CeMg3 is a metal, with no bandgap. The conduction band of Mg2SiO4 lies around 8.7 eV above its valence band. For MgCu2, the bandgap is zero. The accepted value for the bandgap of Ca0.98Mg0.02TiO3 is 3.44 eV. It takes approximately 6.97 eV to lift an electron across the bandgap of Ba2Mg(BO2)6. For MgCu2O3, the bandgap is 1.0 eV.